Experiment gives Dy3Sc2Ga3O12 (Ia-3d, powder, 295 K) a unit cell of a = 12.5 Å.

Experiments find that YRh3C (Pm-3m, powder) has a unit cell of a = 4.13 Å.

Experiments find that TaTlS3 (Pnma) has a unit cell of a = 9.23 Å, b = 3.5 Å, c = 14.21 Å, 23.0 Å³ per atom.

Experiments find that Cu2HgSnSe4 (I-42m, powder) has a unit cell of a = 5.83 Å.

Experiments find that Fe7P6H4O24 (P-1, 293 K) has a unit cell of 10.5 Å³ per atom.

Experiments find that YbSn2Pd (Cmcm) has a unit cell of a = 4.42 Å, b = 11.09 Å, c = 7.38 Å, 22.6 Å³ per atom.

Experiment gives V5O9 (P-1) a unit cell of c = 8.35 Å.

Experiments find that FeWO4 (P2/c, 300 K) has a unit cell of a = 4.74 Å, b = 5.72 Å, c = 4.97 Å.

Experiments find that DyZnPO (R-3m) has a unit cell of c = 30.32 Å.

Experiments find that CsPrHgSe3 (Cmcm, 153 K) has a unit cell of a = 4.34 Å, b = 15.74 Å, c = 11.24 Å, 32.0 Å³ per atom.

Experiments find that Ba3LiN (P63/mmc, powder) has a unit cell of a = 8.18 Å, c = 6.92 Å.

Experiments find that Co1.1MnGa1.9 (F-43m) has a unit cell of a = 5.84 Å.